CsPbBr0.9Cl2.1 has a 2.72 eV band gap. The band gap in bismuthyl bromide amounts to around 2.75 eV. Eg(Cs2SnCl5.11Br0.89) = 4.42 eV. The conduction band of CsSn0.66Ge0.34Br3 lies 1.9 eV above its valence band. What is the band gap of BaBrI? It is around 5.58 eV. It takes 0.62 eV to lift an electron across the band gap of bismuth telluride bromide (BiTeBr).